For Ag0.65Bi0.45I2, E_g = 1.5 eV. For yttrium palladium bismuthide, E_g = 0.1 eV. Cs3Bi0.96Sb1.04Br9 is a semiconductor whose band gap is around 2.47 eV. TmV2BiO8 (E_g = 2.61 eV) is a semiconductor.